Bi1.1Sb0.9Te2S exhibits a band gap of about 0.36 eV.

Another example is AgTe, with a band gap of approximately 0.73 eV.

MgTe has a band gap of 3.5 eV.

The band gap of K2TeI6 is 1.38 eV.